Zn₂SiO₄ has a 5.4 eV band gap. The valence and conduction bands of LiZnN are separated by around 1.98 eV. What is the band gap of Ag0.5In0.5ZnS2? It is 1.95 eV. It takes 2.6 eV to lift an electron across the band gap of Mn0.55Zn0.45GeN2. For ZnGeAs₂, $E_g$ = 1.15 eV. What is the band gap of Zn0.83Cd0.17Se? It is approximately 2.49 eV.